Some typical values of the band gap are 0.16 eV for FeNiSb6, 4.02 eV for Ca2Sb2O7, 0.55 eV for In0.14Ga0.86Sb, 1.15 eV for Sr3SbN, 0.5 eV for Ca5Al2Sb6, 0 eV for PtSb, 0.41 eV for BaMn2Sb2, 1.68 eV for HgSb4S8, 1.82 eV for Co(SbO3)2 and 0 eV for PrRu4Sb12.